| Material | E_g (eV) |
|---|---|
| CeSbSe2O | 0.6 |
| caesium antimony bromide (Cs3Sb2Br9) | 2.36 |
| PdSbTe | 0 |
| SbNbO4 | 3.1 |
| Ge38Sb8I8 | 1.16 |
| Tl3SbS3 | 1.8 |
| SrFe4Sb12 | 0 |
| Rb7Sb3Cl16 | 3.27 |
| V3Sb2 | 0 |
| La4Sb3 | 0 |